Table 7. Bandgap of some solids
Material	Eg (eV)
PdS	1.6
PdTl₂	0
PdSe₂	0.4
La₇Pd₃	0